GePb4Se5 is a narrow-gap material with a bandgap of 0.35 eV.

TaGe0.5Si1.5 is a metallic conductor, and has no bandgap.

Zinc germanate (Zn2GeO4) has a 4.68 eV bandgap.

CuGe2Hf is metallic, so its bandgap is 0 eV.

How wide is the bandgap in GdFe2BiO6? It's about 1.8 eV.

What is the bandgap of GdRh2Si2? It has none, as it is a metal.

Gd4GaSbS9 (E_g = 2.41 eV) is a semiconductor.

Elemental gadolinium (Gd) is a metallic conductor, and has no bandgap.

Consider gadolinium gallium garnet (Gd3Ga5O12), which has a bandgap of approximately 5.7 eV.

Another example is CsZnGdTe3, with a bandgap of 2.12 eV.